PH8C2N5O4 (Fdd2, 120 K) was studied experimentally, and its unit cell equals a = 13.349 Å, b = 37.11 Å, c = 6.07 Å, 9.40 Å³ per atom.
Dy5Ni2In4 (Pbam) was studied experimentally, and its unit cell equals a = 7.877 Å, b = 17.842 Å.
YGa2.997Cr0.003B4O12 (R32, 300 K) was studied experimentally, and its unit cell equals a = 9.449 Å.
Tm2Te5O13 (P-1) was studied experimentally, and its unit cell equals 15.09 Å³ per atom.
As measured, Cs3HSe2O8 (P21/m) is found to have a unit cell of 18.91 Å³ per atom.
As measured, RbNaTiO3 (C2/c, powder) is found to have a unit cell of a = 5.903 Å, b = 10.984 Å, c = 5.551 Å.
C11H10O2 (P-1, 293 K) was studied experimentally, and its unit cell equals 9.62 Å³ per atom.
CrH (P63/mmc, powder, 8 K) was studied experimentally, and its unit cell equals a = 2.719 Å, c = 4.433 Å.
Si (Fd-3m) was studied experimentally, and its unit cell equals a = 5.431 Å, 20.02 Å³ per atom.
As measured, C9H10N4OS (P1, 173 K) is found to have a unit cell of 9.89 Å³ per atom.
HoVO3 (Pnma) was studied experimentally, and its unit cell equals b = 7.589 Å.
As measured, TaCuN2 (R-3m, 293 K) is found to have a unit cell of a = 3.136 Å, c = 17.438 Å, 12.38 Å³ per atom.
As measured, PbTiO2.8F0.2 (P4mm, 300 K) is found to have a unit cell of a = 3.908 Å, c = 4.126 Å.
HPbBrO (Pnma, powder) was studied experimentally, and its unit cell equals a = 7.384 Å, b = 4.089 Å, c = 10.01 Å.
NaFe0.99Co0.01As (P4/nmm, doped, 111-type layered iron arsenide) was studied experimentally, and its unit cell equals c = 7.054 Å.
As measured, YbH2 (Pnma) is found to have a unit cell of a = 5.875 Å, b = 3.565 Å, c = 6.781 Å, 11.84 Å³ per atom.
FeMn3V8O16 (Fd-3m) was studied experimentally, and its unit cell equals a = 8.484 Å.
As measured, EuPdMg (Pnma) is found to have a unit cell of b = 4.403 Å.
C9H3BCl4F2N2 (P-1, 90 K) was studied experimentally, and its unit cell equals 13.74 Å³ per atom.
As measured, NbIr2B2 (Cc, 300 K) is found to have a unit cell of a = 8.159 Å, b = 4.775 Å, c = 6.007 Å.
NaAlSi2O6 (C2/c, 122 K) was studied experimentally, and its unit cell equals 10.03 Å³ per atom.
C4H3BrN2 (P21/c, 193 K) was studied experimentally, and its unit cell equals b = 12.55 Å.
ZnO (P63mc, wurtzite) was studied experimentally, and its unit cell equals a = 3.249 Å, c = 5.205 Å.
As measured, Cr0.5V0.5B2 (P6/mmm) is found to have a unit cell of a = 2.99 Å, c = 3.045 Å.
As measured, PrRh2Si2 (I4/mmm, ThCr2Si2-type body-centred tetragonal) is found to have a unit cell of a = 4.079 Å, c = 10.138 Å.
In0.96998Sn0.03002 (I4/mmm, 78 K) was studied experimentally, and its unit cell equals c = 4.972 Å.
NaB6H30C6IN12 (R-3) was studied experimentally, and its unit cell equals a = 11.221 Å, c = 16.535 Å, 10.73 Å³ per atom.
As measured, P2H12C2N2O7 (P-1) is found to have a unit cell of 8.93 Å³ per atom.
Mg2TiO4 (P4322, powder) was studied experimentally, and its unit cell equals a = 5.977 Å, c = 8.416 Å.
As measured, Y2C (R-3m) is found to have a unit cell of a = 3.616 Å, c = 17.965 Å.
Nb0.603Mn0.558Co1.839 (Fd-3m) was studied experimentally, and its unit cell equals a = 6.704 Å.
CaGe2O5 (Pbam, 298 K) was studied experimentally, and its unit cell equals a = 7.306 Å, b = 8.268 Å, c = 5.714 Å.